The energy gap of chromium(VI) oxide is about 2.0 eV.

With an energy gap of 3.29 eV, thulium orthochromite (TmCrO3) is a wide-gap material.

Sr3Ti2O7 exhibits an energy gap of around 3.2 eV.

The energy gap in cerium(III) oxide amounts to 2.4 eV.

Consider BiPO4 (P21/c), which has an energy gap of 3.85 eV.

Take the energy gap of BiGdO3 to be about 2.25 eV.

BaNb2P2O11 is known to have an energy gap of around 3.55 eV.

Eg(manganese(II) chromite (MnCr2O4)) = 2.5 eV.

The accepted value for the energy gap of NbAgSe2O7 is about 3.12 eV.

Consider SiH0.8O0.1Cl0.1, which has an energy gap of 2.53 eV.